Another example is cerium(III) vanadate (CeVO4), with a band gap of approximately 1.8 eV. CeRhSi2 has no band gap: it is a metal. Cu2CeSe3 possesses a band gap of 0.22 eV. What is the band gap of Cs2NaY0.997Ce0.003Br6? It is 6.16 eV.